Thorium dioxide (ThO2) is known to have a band gap of about 5.75 eV. Ca2Ge7O16's band gap is around 5.5 eV. For Bi3O4Cl, $E_g$ = 2.8 eV. Tungsten dioxydichloride (WO2Cl2) is known to have a band gap of 2.8 eV. With a band gap of about 3.0 eV, lithium peroxide is a semiconductor. $E_g$(bismuth calcium niobate) = 3.46 eV. $E_g$(Bi2CrO6) = 2.05 eV. Another example is Zn0.07Ga0.93N0.93O0.07, with a band gap of around 2.89 eV. With a band gap of approximately 1.8 eV, ZnBi2O6 is a semiconductor. Lithium metagallate is an insulator. Its band gap is 5.6 eV.